Reported measurements

## PrIO (P4/nmm)
Measured results
unit cell: a = 4.086 Å, c = 9.162 Å, 25.49 Å³ per atom

## Mn7SiO12 (I-4c2)
Measured results
unit cell: a = 9.41 Å, c = 18.64 Å, 10.32 Å³ per atom

## EuH4C6N2O7 (C2/c, 293 K)
Measured results
unit cell: 11.65 Å³ per atom

## C2H5N7O4 (P21/c, 153 K)
Measured results
unit cell: a = 7.937 Å, b = 9.884 Å, c = 8.607 Å

## SmH18I3O9 (Pmmn)
Measured results
unit cell: a = 7.928 Å, b = 11.53 Å, c = 8.907 Å, 13.13 Å³ per atom

## Li2MgBr4 (Cmmm, powder, 318 K)
Measured results
unit cell: a = 7.779 Å, b = 11.043 Å, c = 3.865 Å

## Cu0.5Zn1.5P2O7 (C2/m)
Measured results
unit cell: a = 6.667 Å, b = 8.241 Å, c = 4.531 Å

## La1.2Sr0.5Ba0.3InO4.1 (Pbca, K2NiF4-type layered perovskite, orthorhombic, 298 K)
Measured results
unit cell: b = 5.907 Å, c = 5.855 Å

## Sr2Fe0.47Ni0.50Te0.94O6 (C2/m, 295 K)
Measured results
unit cell: b = 5.598 Å

## RbMnAs (P4/nmm)
Measured results
unit cell: a = 4.4 Å, c = 8.064 Å, 26.02 Å³ per atom

## NaInS0.5Se1.5 (R-3m)
Measured results
unit cell: a = 3.921 Å, c = 20.614 Å

## Re0.6Os0.4 (P63/mmc)
Measured results
unit cell: a = 2.754 Å, c = 4.389 Å

## Cs3NbO8 (I-42m, powder)
Measured results
unit cell: a = 7.395 Å

## Ba2Mn(BO2)6 (R-3)
Measured results
unit cell: a = 7.11 Å, c = 16.949 Å

## ZrH16C6N2Cl4 (Pna21, 203 K)
Measured results
unit cell: a = 14.642 Å, b = 7.664 Å, c = 12.066 Å, 11.67 Å³ per atom

## Cu3SbSe4 (I-42m)
Measured results
unit cell: a = 5.661 Å, c = 11.28 Å, 22.59 Å³ per atom

## Tb4Te3N2 (Pnna)
Measured results
unit cell: a = 7.271 Å, b = 11.644 Å, c = 11.009 Å

## Fe(Al0.178Ga0.822)3 (P42/mnm)
Measured results
unit cell: a = 6.258 Å, c = 6.537 Å

## KDyS2 (R-3m)
Measured results
unit cell: c = 21.89 Å

## N6SO2 (C2/c, 150 K)
Measured results
unit cell: 14.70 Å³ per atom

## K3Gd(PO4)2 (P21/m, powder, 295 K)
Measured results
unit cell: a = 7.416 Å, b = 5.625 Å, c = 9.435 Å

## Ni0.98Al0.02O (Fm-3m, film)
Measured results
unit cell: a = 4.16 Å

## Sr2TaGaO6 (I4/m, 298 K)
Measured results
unit cell: a = 5.575 Å, c = 7.895 Å, 12.27 Å³ per atom

## CrAs (Pnma)
Measured results
unit cell: a = 5.741 Å, b = 3.486 Å, c = 6.222 Å, 15.57 Å³ per atom